What is the band gap of GdPt₃Si? It has none, as it is a metal.

LaGdCuO₄ is characterized by a band gap of 1.8 eV.

For GdMo₆S₈, the band gap is zero.

The accepted value for the band gap of Gd₃Sc₂Ga₃O₁₂ is around 6.4 eV.

Another example is BaGdCuSe₃, with a band gap of approximately 1.96 eV.

The conduction band of Gd₄O₄Se₃ lies approximately 1.46 eV above its valence band.

Gadolinium titanate (Gd₂Ti₂O₇) has a band gap of about 3.5 eV.

For CoGa₃, the band gap is zero.

Going from lithium gallium nitride to Al0.2Ga1.8O3, the band gap rises from 4.15 eV to 4.79 eV.